KCeSe₄ is a semiconductor whose forbidden gap is about 1.59 eV. NaYbSe₂ possesses a forbidden gap of around 1.9 eV. Cd₄GeSe₆ is a semiconductor whose forbidden gap is approximately 1.77 eV. Hf₃SeS₅'s forbidden gap is around 1.73 eV. The valence and conduction bands of Al0.9In1.1Se3 are separated by around 2.3 eV. With a forbidden gap of about 2.27 eV, Li₂HgGeSe₄ is a semiconductor.